Band-gap energy
- TlPbI₃: 2.3 eV
- AgIO₄: 1.69 eV
- CsI₃: 1.79 eV
- TlPb2Br0.5I4.5: 2.39 eV